Bandgap
- BaZr0.92Fe0.08O3: 3.2 eV
- Cu2BaSnSe4: 1.72 eV
- Ba2LaBiO6: 1.6 eV
- BaCrO4: 2.63 eV
- BaAl2S4: 4.1 eV
- BaSF: 2.7 eV